Band-gap energy
- AgInO2: 1.92 eV
- In0.93Ga0.07As: 0.48 eV